Reported measurements

[measured] MnPd (P4/mmm, powder): Néel temperature (antiferromagnetic order) of stoichiometric MnPd with no deliberate defects, the reference for Mn-rich Mn1.03Pd0.97 (490 ± 10 °C) in the same study: value = 540 degC
[measured] Be (Im-3m): Temperature of the structural transformation between hcp beryllium (stable below) and bcc beryllium (stable above, up to melting) at ambient pressure (±1 °C): value = 1269 degC